Experimental results

| formula | direction of the moments, lab-measured |
|---|---|
| Li2MnO3 (C2/m, at 10 K, by neutron diffraction, on a single crystal) | nearly perpendicular to the honeycomb layers |
| EuIn2As2 (P63/mmc, at 6 K, by neutron diffraction, on a single crystal) | in the basal plane |
| CeTe2 (P4/nmm, below 4.3 K, by neutron diffraction, on a powder) | along c |
| N2PU2 (P-3m1, at 4 K, by neutron diffraction) | along c |
| UAlIr (P-62m, at a low temperature, by neutron diffraction, on a single crystal) | along c |
| Ag2FeO8RbV2 (P-3, at 1.5 K, by neutron diffraction, on a powder) | in the basal plane |
| MnBr2 (P-3m1, by neutron diffraction) | along the 3.9 Å axis |
| MnCuSb (F-43m, at 4 K, by neutron diffraction, on a powder and a single crystal) | about 11° from [111] |
| CePd2Si2 (I4/mmm) | along [110] |
| PrCuSb2 (P4/nmm, down to 1.8 K, by magnetic susceptibility, on a single crystal) | along c |
| CsMnP (P4/nmm, at 5 K, by neutron diffraction, on a powder) | along c |
| Ir2NdSi2 (I4/mmm, by neutron diffraction) | along c |
| TmFeO3 (Pnma, of the Fe moments, at 20 K, by neutron diffraction, on a single crystal, for Fe) | along the 7.6 Å axis |
| EuMnBi2 (I4/mmm, for both Eu and Mn moments, at 4 K, by polarised neutron diffraction, on a single crystal) | along c |
| Cr2O3 (R-3c) | along c |
| CeMnAsO (P4/nmm, but along c for Mn above 35 K, at 2 K, by neutron diffraction, on a powder) | in the basal plane |
| CuDySn (P63mc, at 1.5 K, by neutron diffraction, on a polycrystal) | at 44.6° from c |
| BaLa2MnS5 (I4/mcm, at 7 K, by neutron diffraction, on a powder) | along c |
| SmAu3Al7 (R-3c, from the magnetic susceptibility, on a single crystal) | along c |
| CeRh6Ge4 (P-6m2, by magnetisation measurements, on a single crystal) | in the basal plane |
| TmMn6Sn6 (P6/mmm, by magnetisation measurements, on a single crystal) | in the basal plane |
| DyMg2 (P63/mmc, at 2.4 K, by neutron diffraction, on a polycrystal) | in the basal plane |
| TbSi2Rh2 (I4/mmm, of the Tb moments, for Tb) | along c |
| CrN (Fm-3m, in the orthorhombic phase below the Néel point, by neutron diffraction) | along a face diagonal of the cubic cell |